MgSnTb (I4/mmm, in an incommensurate modulated pattern, by neutron diffraction, on a powder) by measurement -> magnetic order antiferromagnetic
Ba2CoReO6 (Fm-3m) by measurement -> magnetic order antiferromagnetic
U3Ni3Sn4 (I-43d, down to 0.2 K, by susceptibility, heat capacity and resistivity, on a single crystal) by measurement -> magnetic order none
EuCrO3 (Pnma, of the Cr moments, in a G-type pattern, by neutron diffraction, on a powder, at low temperature, for Cr) by measurement -> magnetic order antiferromagnetic
TmTiGe (P4/nmm, of the Tm moments, by magnetic susceptibility, at low temperature, for Tm) by measurement -> magnetic order antiferromagnetic
MgCu3H6Cl2O6 (P-3m1, at low temperature) by measurement -> magnetic order ferromagnetic
Ni4P2Y (P42/mnm, a weak Pauli paramagnet) by measurement -> magnetic order none
Hg2Os2O7 (Fd-3m, probably in an all-in–all-out pattern, at 2.3 K, by muon spin rotation, on a polycrystal) by measurement -> magnetic order antiferromagnetic
Ca0.76La0.24FeAs2 (P21, monoclinic 112-type) by measurement -> magnetic order antiferromagnetic
Gd(MnGe)2 (I4/mmm, with the Gd moments opposed to the Mn moments, by magnetisation and resistivity measurements) by measurement -> magnetic order ferrimagnetic
SrMn2P2 (P-3m1, in a pattern incommensurate with the lattice, at 1.6 K, by phosphorus NMR, on a single crystal) by measurement -> magnetic order antiferromagnetic
Gd0.4Tb0.6Co2 (Fd-3m, cubic Laves phase C15 (MgCu2 type), 2 K) by measurement -> magnetic order ferrimagnetic
NpFe2 (Fd-3m, by magnetisation and neutron diffraction) by measurement -> magnetic order ferromagnetic
MnTe2 (Pa-3, in a noncoplanar pattern, by neutron diffraction, on a single crystal, at low temperature) by measurement -> magnetic order antiferromagnetic
Cu3TePbO7 (Pnma, at 2 K, by zero-field nuclear magnetic resonance, on a single crystal) by measurement -> magnetic order antiferromagnetic
Cu2FeSnS4 (I-42m, of the Fe moments, down to 1.4 K, by static and dynamic magnetisation, for Fe) by measurement -> magnetic order antiferromagnetic